{"formula": "Cs2PrO3 (Cmc21)", "source": "experimental", "unit cell": "a = 11.47 Å, b = 7.722 Å, c = 6.427 Å, 23.72 Å³ per atom"}
{"formula": "AgIrF7 (Pnma)", "source": "experimental", "unit cell": "a = 7.628 Å, b = 7.067 Å, c = 10.253 Å, 15.35 Å³ per atom"}